formula & method & value [10^-3 emu/mol] \\
\hline
Mn2Nb (P63/mmc): Pauli spin susceptibility of C14 NbMn2, extrapolated to 0 K from a fit that separates a small Curie-Weiss impurity term. The compound stays paramagnetic from 298 K down to 3 K, with no ferromagnetic or antiferromagnetic order of the Mn spins found & experiment & 1.73 \\